When KCuF3 (P4/mbm, down to 4.4 K, by neutron diffraction, on a sample of two mixed polytypes) is measured, the direction of the moments is in the basal plane.
When CaV2O4 (Pnma, the mean of two collinear substructures 19° apart, at 4.2 K, by nuclear magnetic resonance, on a single crystal) is measured, the direction of the moments is along the 10.7 Å axis.
When TmAl2 (Fd-3m, on a single crystal) is measured, the direction of the moments is along [111].
Researchers measured Gd(MnGe)2 (I4/mmm, by neutron and resonant x-ray scattering) and found that its direction of the moments is along c.
When NdS (Fm-3m, at 4.2 K, by neutron diffraction) is measured, the direction of the moments is tilted by 24° from [111].
When Fe2O3 (R-3c, below the Morin transition at about 260 K) is measured, the direction of the moments is along c.
Researchers measured GdCo2Ge2 (I4/mmm, of the Gd moments, by magnetic x-ray scattering, on a single crystal, for Gd) and found that its direction of the moments is in the basal plane.
When TbSi2Ru2 (I4/mmm, of the Tb moments, below 5 K, by magnetisation measurements, on a single crystal, for Tb) is measured, the direction of the moments is along c.